What is the gap of Ba₂ScSbO₆? It is about 4.2 eV.

E_g(BaZr0.9999Bi0.0001O3) = 4.9 eV.

The accepted value for the gap of Ba₅(BO₃)₃F is 5.3 eV.

It takes about 3.09 eV to lift an electron across the gap of K₂BaSnS₄.

The valence and conduction bands of BaHf0.057Zr0.943S3 are separated by approximately 1.87 eV.

BaGe₇P₁₂ has a gap of approximately 1.6 eV.

The accepted value for the gap of BaAl₂S₄ is 4.1 eV.

It takes around 3.2 eV to lift an electron across the gap of BaZr0.92Fe0.08O3.

The gap of BaPt₂Sb₂ is 0 eV, as it is metallic.

The gap of Ba1.764H2.529I is around 3.1 eV.